CuAgZnSnS4 (E_g = 1.4 eV) is a semiconductor. For AgF2, the bandgap is approximately 2.2 eV. Cs2AgBr2I is a wide-gap material. Its bandgap is around 3.53 eV. Ag2ZnGeS4 is known to have a bandgap of 2.5 eV. LiAg3(RuO3)2 is known to have a bandgap of about 0.1 eV. With a bandgap of 3.38 eV, Ag2MoO4 is a wide-gap material.